composition, source, value [at.% Co]
"Ru (P63/mmc, film, 18 nm): Co content above which hcp Ru-Co alloy films (Co replacing Ru) become superparamagnetic; this is the lower end of the superparamagnetic range, 44 to 60 at.% Co, found by comparing magnetization at 10 K and 298 K", measured, 44
"Al3Pd2 (P-3m1, 1063 K): Solid solubility limit of Co in Al3Pd2 (delta phase) at 1063 K, as a percentage of all atoms, from experimental Al-Pd-Co phase equilibria (a solubility, not a measured enthalpy)", measured, 4